For Yb₃In₃Ge₂Au, the band gap is zero.

The band gap in BaAu₂S₂ amounts to around 2.49 eV.

AuSb₂ is a metal, with no band gap.

AuGa has no band gap: it is a metal.